Q: What ordered moment has been measured for DyMn2O5 (Pbam, orthorhombic Pbam (weakly distorted to Pm), LT commensurate magnetic phase, for Dy, 2 K)?
A: 7.47 μB.

Task: give the experimental result for Ba2Cu3(ClO2)2 (I4/mmm, powder, for Cu, 5 K).
Answer: ordered moment 0.58 μB

Task: give the experimental result for Ho3ScO6 (R-3, powder, Mg3TeO6-type trigonal, for Ho, 1.6 K).
Answer: ordered moment 7.23 μB

Q: What ordered moment has been measured for UGe2 (Cmmm, orthorhombic, for U)?
A: 1.5 μB.

Task: give the experimental result for DyMn2O5 (Pbam, orthorhombic Pbam (weakly distorted to Pm), LT commensurate magnetic phase, for Mn, 2 K).
Answer: ordered moment 1.88 μB

Task: give the experimental result for LaFeAsO (P4/nmm, in the low-temperature orthorhombic phase, at 2 K, by neutron diffraction, on a powder, for Fe).
Answer: ordered moment 0.63 μB

Q: What ordered moment has been measured for SrMnGe (P4/nmm, at a low temperature, by neutron diffraction, for Mn)?
A: 3.29 μB.

Task: give the experimental result for LaMnSbO (P4/nmm, powder, for Mn, 1.5 K).
Answer: ordered moment 3.45 μB

Q: What ordered moment has been measured for Si(NiO2)2 (Pnma, powder, for Ni, 2 K)?
A: 2.03 μB.

Task: give the experimental result for Nd2NiIrO6 (P21/c, powder, monoclinic ordered double perovskite, for Ir, 1.5 K).
Answer: ordered moment 0.37 μB

Task: give the experimental result for ErVO3 (Pnma, for Er, 1.6 K).
Answer: ordered moment 8.2 μB

Task: give the experimental result for GdAgSn (P63mc, polycrystal, for Gd, 4 K).
Answer: ordered moment 7.2 μB

Task: give the experimental result for Ca3Ru2O7 (Cmc21, orthorhombic bilayer Ruddlesden-Popper, for Ru).
Answer: ordered moment 1.95 μB

Q: What ordered moment has been measured for Sr2Fe3S2O3 (Pbam, powder, for Fe, 2 K)?
A: 3.6 μB.

Task: give the experimental result for NiF2 (P42/mnm, at a low temperature, for Ni).
Answer: ordered moment 1.99 μB

Q: What ordered moment has been measured for MnCoGe (Pnma, powder, for Co, 1.2 K)?
A: 0.63 μB.